Band gap
- Ga2GeSnSe6: 1.98 eV
- Fe0.17ZrSe2: 0.43 eV
- CuInS0.8Se1.2: 1.09 eV
- Mg2GeSe4: 2.02 eV